As measured, LaSi3Ir (I4mm) is found to have a unit cell of a = 4.282 Å, c = 9.838 Å, 18.04 Å³ per atom.

Ag10Te4Br3 (Cmcm, 293 K) was studied experimentally, and its unit cell equals a = 15.374 Å, b = 15.772 Å, c = 13.715 Å, 24.45 Å³ per atom.

As measured, Na4BeAlSi4ClO12 (I-4, 306 K) is found to have a unit cell of a = 8.626 Å, c = 8.856 Å, 14.33 Å³ per atom.

As measured, LaH3CSO7 (P41, 296 K) is found to have a unit cell of a = 7.008 Å, c = 11.84 Å, 11.18 Å³ per atom.